It takes about 5.06 eV to lift an electron across the bandgap of Na2H3C3N3O4.

It takes 4.3 eV to lift an electron across the bandgap of Na2Ta4O11.

What is the bandgap of Na3BiO4? It is around 2.61 eV.

For Na2Zn2S3, the bandgap is around 3.6 eV.

What is the bandgap of Na2KSb? It is around 1.0 eV.

The accepted value for the bandgap of NaSb is around 0.82 eV.

Na0.5Bi2.5Nb2O9 has a 3.46 eV bandgap.

Na2Te3Mo3O16 ($E_g$ = 2.95 eV) is a semiconductor.

Sodium bismuthate (NaBiO3) is a semiconductor whose bandgap is 2.6 eV.

The accepted value for the bandgap of NaGe3P3 is 2.06 eV.